formula, source, value [muB per Ce]
"CeIn5Rh (P4/mmm, 1.5 K): Volume-averaged Ce moment at 1.5 K of the commensurate (1/2, 1/2, 1/2) antiferromagnetic component, one of two coexisting orders, with 70% of Rh replaced by Co", lab-measured, 0.29
"CeIn5Rh (P4/mmm): Sample-averaged Ce moment of the commensurate (1/2, 1/2, 1/2) antiferromagnetic component, one of two coexisting orders, with 30% of Rh replaced by Co", lab-measured, 0.28